Eg(Pb0.94Ge0.06Se) = 0.28 eV.

What is the band gap of Pb0.88Ge0.12Se? It is 0.28 eV.

What is the band gap of RbH3(SeO3)2? It is around 4.84 eV.

Sn2SbS1.5Se0.5I3 possesses a band gap of approximately 1.55 eV.

With a band gap of 1.85 eV, KHgSbSe3 is a semiconductor.

With a band gap of about 1.63 eV, Cu2ZnGeSe4 is a semiconductor.